CuBi(PSe₃)₂
Band gap: 1.2 eV

Li₆PS₅Cl
Band gap: 3.88 eV

IrP₂
Band gap: 1.1 eV

Ca₅(PO₄)₂(SiO₄)
Band gap: 5.16 eV

LiCoPO₄
Band gap: 4.6 eV

P (black)
Band gap: 0.3 eV